formula	band gap (measured) [eV]
SnS2 (P-3m1, nanostructure, hexagonal layered, UV-vis diffuse reflectance, 300 K)	2.4
MgTi2O5 (Cmcm, optical absorption edge)	3.35
Sr2TiO4 (I4/mmm, film, 48.7 nm, ellipsometry and reflectivity, in the basal plane)	3.6
ZnSnP2 (F-43m, photoelectrochemical measurement)	1.25
PbTe (Fm-3m, 6-layer polytype, film, 0.65 nm, (001) face, scanning tunnelling spectroscopy, 1.9 K)	1.53
Li0.6Ag0.4GaS2 (I-42d)	3.4
InCuS2 (I-42d, powder, optical transmission)	1.56
MoSe2 (P63/mmc, 2H, photocurrent spectroscopy, 300 K)	1.08
Dy2Mo2O7 (Fd-3m, optical conductivity, 10 K)	0.17
SrTa2O6 (Pnma, powder, diffuse-reflection absorption spectroscopy)	4.4
In2O3 (Ia-3, cubic bixbyite)	2.9
Mn(BiTe2)2 (R-3m, film, 2 layers, 7 eV laser ARPES)	0.06
BaSe (Fm-3m)	3.6
CuAlS2 (I-42d, optical absorption and thermoreflectance)	3.5
Zn0.24Ga0.76N0.76O0.24 (P63mc, diffuse reflectance)	2.78
InAs0.40Sb0.19P0.41 (F-43m, zinc blende, Fourier-transform photoluminescence, 300 K)	0.5
Ge0.8Si0.2 (Fd-3m, diamond, random alloy, 300 K)	0.85
SnS0.39Se0.61 (Pnma, diffuse reflectance)	1.02
GaP (F-43m, an indirect gap, at 1.3 K)	2.35
MoSe2 (P63/mmc, monolayer, STS dI/dV band-edge fitting)	2.25
Bi2TeO5 (Aem2)	3.21
CdSe0.08Te0.92 (F-43m, photoluminescence exciton peak)	1.46
YbS (Fm-3m)	1.1
Zn(ScS2)2 (Fd-3m, powder, optical, 300 K)	2.1